With a bandgap of 2.72 eV, Cs2Ag2SnS4 is a semiconductor. Take the bandgap of Cs2Ga2S5 to be approximately 2.91 eV. Take the bandgap of CsCdInTe3 to be 1.78 eV. The conduction band of Cs3Sb0.48Bi1.52Cl9 lies 2.88 eV above its valence band. Cs2CdGe3S8 exhibits a bandgap of 3.38 eV. The valence and conduction bands of tetracesium lead hexabromide (Cs4PbBr6) are separated by about 3.9 eV. Cs3Bi2Br4.48Cl4.52 has a bandgap of 2.78 eV. Cesium hafnium chloride (Cs2HfCl6) has a wider bandgap (5.6 eV) than Cs2SnP2Se6 (2.06 eV). The accepted value for the bandgap of Cs2BiAgCl6 is 2.77 eV.